What is the energy gap of Tl2Te3? It is approximately 0.7 eV.

It takes around 1.57 eV to lift an electron across the energy gap of Tl2Hg3Se4.

The accepted value for the energy gap of TlPb2Br3I2 is 2.53 eV.

Tl0.8In0.8Sn0.2Se2 has an energy gap of around 1.79 eV.